Another example is InF3, with a band gap of 8.2 eV. $E_g$(Li2In2GeS6) = 3.45 eV. The accepted value for the band gap of Ga0.6In0.4As is around 0.9 eV. La2Ni2In is a metal ($E_g$ = 0 eV). $E_g$(Cu0.88Ag0.1InTe2) = 0.96 eV. How wide is the band gap in SnIn4S8? It's 2.0 eV.